Cd0.245Hg0.755Te's bandgap is 0.14 eV. The bandgap of Na6CdS4 is around 2.92 eV. Cd0.908Zn0.092Te is a semiconductor whose bandgap is approximately 1.56 eV. The bandgap in Cd2P2Se6 amounts to 2.28 eV. Zn0.05Cd0.95S is a semiconductor whose bandgap is about 2.48 eV. Hg0.8Cd0.2Te is a narrow-gap material. Its bandgap is 0.17 eV. E_g(Cd4GeSe6) = 1.77 eV. For Tl2CdGeSe4, E_g = 1.71 eV. With a bandgap of 2.43 eV, Zn5CdSe6 is a semiconductor. Eu(CdSb)2 is a semiconductor whose bandgap is around 0.52 eV.